For Li2CdGeS4, the bandgap is 3.15 eV. UCu2Ge2 is metallic, so its bandgap is 0 eV. K2Ag2GeSe4 ($E_g$ = 2.0 eV) is a semiconductor. LaCrGe3 is a metal ($E_g$ = 0 eV). The bandgap in Cu2BaGeSe4 amounts to around 1.88 eV. MoGe2 is metallic, so its bandgap is 0 eV. What is the bandgap of SrZnGeS4? It is approximately 3.63 eV. GeV4S8 (F-43m)'s bandgap is 0.3 eV. The conduction band of Ti0.77Ge0.23O2 lies around 3.03 eV above its valence band. The conduction band of CsBiGeS4 lies 2.28 eV above its valence band.